Reported measurements

Task: give the experimental result for BiH7C4SCl2O2 (P21/c, 143 K).
Answer: unit cell 13.29 Å³ per atom

Task: give the experimental result for C4H8O5N2 (Pnma, 270 K).
Answer: unit cell a = 12.751 Å, b = 6.214 Å, c = 8.884 Å, 9.26 Å³ per atom

Q: What unit cell has been measured for TiC (Fm-3m)?
A: a = 4.328 Å, 10.13 Å³ per atom.

Q: What unit cell has been measured for H3C4BrN2 (P21/c, 193 K)?
A: 12.61 Å³ per atom.

Q: What unit cell has been measured for C4H6Cl10Si4 (P-1, 293 K)?
A: a = 6.19 Å, b = 8.397 Å, c = 9.041 Å.

Q: What unit cell has been measured for Ni0.81Fe0.19 (Fm-3m, fcc solid solution)?
A: a = 3.547 Å.

Q: What unit cell has been measured for LaPb3 (Pm-3m)?
A: a = 4.906 Å, 29.52 Å³ per atom.

Task: give the experimental result for MnC6O4N18H18Cl2 (P3, 296 K).
Answer: unit cell a = 9.516 Å, c = 6.158 Å, 9.85 Å³ per atom

Q: What unit cell has been measured for C3H11O3N11 (P-1, 296 K)?
A: 9.64 Å³ per atom.

Q: What unit cell has been measured for Sc0.5Zr0.5Al3 (Pm-3m)?
A: a = 4.092 Å.

Task: give the experimental result for RbGd(WO4)2 (C2/c, 295 K).
Answer: unit cell a = 10.695 Å, b = 10.502 Å, c = 7.606 Å

Task: give the experimental result for CaTiO3 (Pnma, 298 K).
Answer: unit cell a = 5.436 Å, b = 7.639 Å, c = 5.379 Å, 11.17 Å³ per atom

Task: give the experimental result for Bi2Pt3Se2 (I213, powder).
Answer: unit cell a = 8.493 Å

Task: give the experimental result for Ti5Ga3 (P63/mcm).
Answer: unit cell a = 7.604 Å, c = 5.288 Å, 16.55 Å³ per atom

Q: What unit cell has been measured for Na4I2O (I4/mmm)?
A: a = 4.655 Å, c = 15.94 Å, 24.67 Å³ per atom.

Task: give the experimental result for Pt0.94Bi0.06 (Fm-3m, film, 4 nm).
Answer: unit cell a = 3.965 Å

Q: What unit cell has been measured for NaCrS2 (R-3m, 4 K)?
A: a = 3.556 Å, c = 19.365 Å, 17.67 Å³ per atom.

Task: give the experimental result for TiGa3 (I4/mmm).
Answer: unit cell a = 3.789 Å, c = 8.734 Å, 15.67 Å³ per atom

Q: What unit cell has been measured for Pd (Fm-3m)?
A: a = 3.89 Å, 14.71 Å³ per atom.

Q: What unit cell has been measured for Ni (Fm-3m, powder, face-centred cubic, 300 K)?
A: a = 3.523 Å.

Task: give the experimental result for NaInSe2O6 (Pnma, 200 K).
Answer: unit cell a = 12.83 Å, b = 5.438 Å, c = 8.171 Å, 14.25 Å³ per atom

Q: What unit cell has been measured for NaC3O5N2H7 (P212121, 100 K)?
A: a = 5.348 Å, b = 9.172 Å, c = 13.528 Å, 9.22 Å³ per atom.

Q: What unit cell has been measured for Cu2ZnSnS4 (I-4, film)?
A: a = 5.427 Å.

Q: What unit cell has been measured for V8O15 (P-1)?
A: a = 5.42 Å.

Task: give the experimental result for CN (Pnnm).
Answer: unit cell c = 2.372 Å

Task: give the experimental result for H14PbC4S2Br4N2 (C2/c, 293 K).
Answer: unit cell 14.32 Å³ per atom

Task: give the experimental result for Na3FePCO7 (P21/m, powder).
Answer: unit cell a = 8.95 Å, b = 6.61 Å, c = 5.16 Å

Task: give the experimental result for Na2MgH10S2O13 (P21/c).
Answer: unit cell 9.88 Å³ per atom

Q: What unit cell has been measured for ZnSiN2 (Pna21, film)?
A: c = 5.05 Å.

Q: What unit cell has been measured for Pd5CdSe (P4/mmm, powder)?
A: a = 4.006 Å, c = 7.005 Å.

Task: give the experimental result for FeH16C4N2Cl4 (Pbca, 110 K).
Answer: unit cell a = 7.14 Å, b = 21.663 Å, c = 7.303 Å, 10.46 Å³ per atom

Q: What unit cell has been measured for HfH16C6N2Cl4 (Pna21, 293 K)?
A: a = 14.797 Å, b = 7.552 Å, c = 12 Å, 11.56 Å³ per atom.